What is the energy gap of silver chromate? It is 1.8 eV.

Take the energy gap of TbMn2O5 to be approximately 1.4 eV.

Na2Ta4O11 possesses an energy gap of 4.3 eV.

Magnesium dititanate (MgTi2O5) has an energy gap of 3.6 eV.